Reported measurements

Li (Im-3m) | measured | volume change on melting 1.6 %
Na (Im-3m) | measured | volume change on melting 2.7 %